Band gap
- Ba3In2O5Cu2S1.5Se0.5: 1.65 eV
- LaBS₃: 3.18 eV
- Al₂Ag₂Bi₂S₃Cl₈: 2.2 eV
- C₁₄H₈S₂: 3.25 eV
- Nb₃S₄: 0 eV
- Li₂CdSnS₄: 3.26 eV
- Cs₂Hg₃S₄: 2.81 eV
- BiS₂: 1.1 eV
- KCu₃S₂: 1.46 eV
- BaSnS₂: 2.4 eV